The valence and conduction bands of Ba₂ScSbO₆ are separated by approximately 4.2 eV. The band gap of scandium diboride is 0 eV, as it is metallic. The band gap of Co₂Sc is 0 eV, as it is metallic. Lu0.5Sc0.5FeO3 (E_g = 1.75 eV) is a semiconductor.